BiSeBr has a band gap of 1.5 eV.

AgBiTe₂ exhibits a band gap of around 0.3 eV.

The band gap in GdBi₂ClO₄ amounts to 2.34 eV.

Bi₄Cl₃IO₄ and BaBi₄Ti₄O₁₅ have band gaps of 2.24 and 3.3 eV, respectively.

The accepted value for the band gap of GdFe₂BiO₆ is 1.8 eV.

Bi₂O₃ (α) possesses a band gap of 2.85 eV.

HoBi is a metallic conductor, and has no band gap.

Bi₄O₅I₂ exhibits a band gap of approximately 2.18 eV.

Bi₄Rh is a metal (E_g = 0 eV).